CrB2 is a metallic conductor, and has no band gap. Cr is metallic, so its band gap is 0 eV.